Consider NaAsS2, which has a band gap of approximately 2.23 eV. How wide is the band gap in Pb10Ag3Sb11S28? It's about 1.39 eV. The band gap of copper iron tin sulfide is approximately 1.5 eV. The valence and conduction bands of Na2CuSbS3 are separated by about 1.8 eV. The band gap in Li6PS5Cl amounts to 3.88 eV. The band gap in chromium antimony trisulfide (CrSbS3) amounts to approximately 0.9 eV. Eg(HfS0.4Se1.6) = 1.35 eV. The band gap of LaTmS3 (1.6 eV) is narrower than that of barium copper sulfur fluoride (3.2 eV). NaInS2 is known to have a band gap of 2.3 eV.